How wide is the energy gap in Rb2MnP2Se6? It's 2.41 eV. The energy gap of SnS0.3Se0.7 (0.91 eV) is narrower than that of Ag2BaGeSe4 (1.57 eV). What is the energy gap of ruthenium diselenide (RuSe2)? It is 0.9 eV.